The accepted value for the band gap of AgLaSiS4 (P21/c) is 3.33 eV. CeSi has a band gap of 0 eV. It is a metal. Tl2SiSe3 has a band gap of 2.1 eV. It takes about 1.2 eV to lift an electron across the band gap of Ir3Si5. LaIrSi is a metal (E_g = 0 eV). AgGaSiSe4 is known to have a band gap of 2.63 eV. The conduction band of Li2BaSiSe4 lies around 2.47 eV above its valence band. With a band gap of 2.62 eV, Cu2BaSiSe4 is a semiconductor. The band gap of LaSi5 is 0 eV, as it is metallic. Another example is ReSi1.75, with a band gap of 0.15 eV.